The band gap is 0.8 eV for germanium monoarsenide, 2.0 eV for LiEuAsS3, 0.14 eV for KHgAs, 0.7 eV for InAs0.66P0.34, 0.23 eV for AsP and 2.07 eV for RbSnAsS5.